The accepted value for the bandgap of LaErS3 is 1.6 eV.

With a bandgap of approximately 2.63 eV, CsZnErSe3 is a semiconductor.

ErNi2B2C is a metal, with no bandgap.

Consider EuErCuS3, which has a bandgap of around 1.93 eV.

How wide is the bandgap in RbEr2AsS7? It's 2.42 eV.

NaEr(MoO4)2 is characterized by a bandgap of approximately 3.69 eV.

E_g(MgDy2S4) = 2.38 eV.

Cu3DyS3 has a bandgap of approximately 1.6 eV.

Dy2Mo2O7 possesses a bandgap of approximately 0.17 eV.

For DyMo6Se8, the bandgap is zero.